PbHfO₃ is a wide-gap material whose bandgap is around 3.4 eV. SmHfO₂N possesses a bandgap of 2.85 eV. What is the bandgap of Hf₃Ge? It has none, as it is a metal. For HfOs₂, the bandgap is zero.